Na3VS4 is a semiconductor whose band gap is about 2.1 eV.

The valence and conduction bands of CuBiSCl2 are separated by 1.44 eV.

Consider PbS, which has a band gap of around 0.41 eV.

ThSO is a semiconductor. Its band gap is 2.22 eV.